Laboratory data

BaMnF4 (Cmc21, 255 K) | measured | unit cell a = 4.22 Å, b = 15.1 Å, c = 6 Å, 15.9 Å³ per atom
Ca2Nb2O6F (Fd-3m) | measured | unit cell a = 10.44 Å, 12.9 Å³ per atom
Fe0.48Mg0.52SiO3 (R-3, ilmenite-type, trigonal, hexagonal setting) | measured | unit cell a = 4.75 Å, c = 13.66 Å
K4P4H7Ru2O18 (P21/c) | measured | unit cell 12.5 Å³ per atom